Na₂La₂Ti₃O₁₀ is a wide-gap material whose bandgap is 3.5 eV.

Consider silver metaniobate (AgNbO₃), which has a bandgap of around 2.8 eV.

CaMnGe₂O₆ is known to have a bandgap of 3.44 eV.

Consider silver(I) sulfite (Ag₂SO₃), which has a bandgap of around 3.31 eV.

The valence and conduction bands of SnPbO₃ are separated by 2.8 eV.

The bandgap in zinc molybdate amounts to approximately 3.22 eV.